Bandgap
- mercury indium selenide: 1.45 eV
- Eu3InP3: 0.5 eV
- NaIn5S8: 2.4 eV
- CsInTe2: 2.16 eV
- Sr2InO3CuSe: 1.88 eV
- indium(III) nitride: 0.7 eV
- InGaS3: 2.73 eV
- InCuSnS4: 1.52 eV
- indium monoantimonide: 0.17 eV
- AgIn(WO4)2: 3.12 eV